By experiment, one obtains for Rb2Mo9S11 (R-3c, 293 K) a unit cell of a = 9.356 Å, c = 35.935 Å, 20.64 Å³ per atom.
By experiment, one obtains for NiP4O11 (P21/c, 299 K) a unit cell of 12.85 Å³ per atom.
By experiment, one obtains for BaTi0.9Fe0.1O3 (P63/mmc, 6-layer polytype) a unit cell of a = 5.724 Å, c = 13.996 Å.
By experiment, one obtains for Ba4Ag3Ge20 (Pm-3n) a unit cell of a = 10.84 Å, 23.59 Å³ per atom.
Measurements on Ba2Cd2Sb3 (C2/m, 170 K) yield a unit cell of 33.44 Å³ per atom.
Measurements on KInTe2O6 (Pnma, 298 K) yield a unit cell of a = 13.304 Å, b = 5.834 Å, c = 8.251 Å, 16.01 Å³ per atom.
By experiment, one obtains for La1.7Sr0.3NiO4 (I4/mmm, powder, tetragonal K2NiF4-type, 300 K) a unit cell of a = 3.831 Å, c = 12.707 Å.
By experiment, one obtains for C8H11F2IN (P-1, 293 K) a unit cell of 10.30 Å³ per atom.
Measurements on V2TeH12C3N2O8 (P21/c, 293 K) yield a unit cell of 9.87 Å³ per atom.
By experiment, one obtains for ZrW2 (Fd-3m) a unit cell of a = 7.615 Å, 18.40 Å³ per atom.
By experiment, one obtains for In0.85Ni0.15TaO3.925 (P2/c) a unit cell of b = 5.765 Å.
By experiment, one obtains for Ba2V3BiO11 (P21/c) a unit cell of 15.39 Å³ per atom.